Table 2. Bandgap of some solids
Material	$E_g$ (eV)
NaInSnS₄	2.4
Na	0
Na₂SrSnS₄	3.12
Na₃BiO₄	2.61
NaLa(WO₄)₂	4.07
NaScTe₂	1.2
Na₂IrO₃	0.42
NaSn₂As₂	0
K₈Na₃Tl₁₃	0
Na₈Pb₂(Ge₂S₆)₂	2.43